How wide is the band gap in Sr2V2Se3O13? It's 2.96 eV. RbCu2VS4 has a band gap of 1.45 eV. Ba3(VO4)2 has a band gap of 3.8 eV. The band gap in vanadium(IV) oxide (VO2) amounts to about 0.65 eV. With a band gap of 3.1 eV, cesium vanadium trioxide (CsVO3) is a wide-gap material. The band gap of V2GeC is 0 eV, as it is metallic.